| composition | value [cm-1/GPa], experimental |
|---|---|
| Sb2Te3 (R-3m): Pressure coefficient dω/dP of the upper A1g Raman mode (the highest mode) at 4.0 GPa hydrostatic pressure (176.6 cm-1 there), linear fit in the rhombohedral phase above the 3.5 GPa slope change, room temperature; positive means the mode stiffens | 2.5 |
| HfS3 (P21/m, monoclinic P2_1/m, 300 K): Ag mode at 267 cm-1 | 3.27 |
| HfSiO4 (I41/amd, powder): Pressure slope dν/dP of the 985.7 cm-1 A1g Raman mode (SiO4 symmetric stretch) of hafnon at room temperature; linear fit below 20.6 GPa for powder compressed in a diamond-anvil cell without a pressure medium, not uniaxial stress along [100]; positive means the mode stiffens under compression | 4.1 |
| ZrSiO4 (I41/a, polycrystal): Hydrostatic pressure slope of the reidite Ag Raman mode at 326.4 cm-1 (ambient), linear fit above 10 GPa at room temperature; positive means stiffening under compression | 0.65 |
| GeO2 (P3221, powder): Pressure slope of the frequency of the 857 cm-1 E(TO) Raman mode of quartz-type GeO2 (zero = no shift detected under compression) | 0 |
| Sb2S3 (Pnma, powder, 295 K): Slope of the 299 cm-1 Raman mode's frequency (tentatively B2g) under hydrostatic pressure (not uniaxial stress), from a fit of high-pressure data extrapolated to zero pressure; negative means softening on compression | -0.17 |
| Bi2Se3 (R-3m): Hydrostatic pressure coefficient of the Eg(2) Raman mode, linear fit from 2.4 to 10 GPa, still in the rhombohedral structure; positive means the mode stiffens under compression | 3.7 |
| Al2O3 (R-3c, powder): Pressure slope of the A1g Raman mode at 645.2 cm-1 in corundum; positive means the frequency rises under compression (medium hydrostatic below 10 GPa) | 3.481 |